Cs₂NaYI₆
Band gap: 3.65 eV

sodium bromate
Band gap: 4.85 eV